The band gap of tungsten is 0 eV, as it is metallic.

Ba2La2Zn(WO6)2 is a wide-gap material. Its band gap is approximately 3.75 eV.